Measurements on Cu60Pd40 (Pm-3m, partly ordered CsCl type) yield a unit cell of a = 2.962 Å.